What is the band gap of TbCo9Si4? It has none, as it is a metal. For Tb4GaSbS9, E_g = 2.44 eV.